Experimental results

ThPt2 (I4/mmm) was studied experimentally, and its unit cell equals a = 4.157 Å, c = 14.368 Å.
As measured, CaB2F8 (Pbca) is found to have a unit cell of a = 8.91 Å, b = 13.372 Å, c = 9.279 Å, 12.56 Å³ per atom.
As measured, NH4Zn2BO3Cl2 (R32, 293 K) is found to have a unit cell of a = 4.952 Å, c = 27.05 Å.
As measured, K2P2H2O7 (P-1) is found to have a unit cell of 14.23 Å³ per atom.
C4F12P2 (P-1, 173 K) was studied experimentally, and its unit cell equals a = 5.297 Å, b = 6.816 Å, c = 8.028 Å.
As measured, K3LiSiO4 (P21/c) is found to have a unit cell of 15.41 Å³ per atom.
As measured, CaCO3 (R-3c, 295 K) is found to have a unit cell of a = 4.988 Å, c = 17.058 Å, 12.25 Å³ per atom.
As measured, Tl6TeO12 (R-3) is found to have a unit cell of a = 9.645 Å, c = 9.421 Å, 13.32 Å³ per atom.
As measured, Hf2Ga (I4/mcm) is found to have a unit cell of a = 6.69 Å, c = 5.294 Å, 19.74 Å³ per atom.
As measured, V2Cu3O8 (P-1) is found to have a unit cell of a = 5.18 Å.
As measured, Ba2MnNiClF7 (P21/m) is found to have a unit cell of 16.18 Å³ per atom.
Y2CrCoO6 (Pnma) was studied experimentally, and its unit cell equals a = 5.473 Å, b = 7.452 Å, c = 5.193 Å.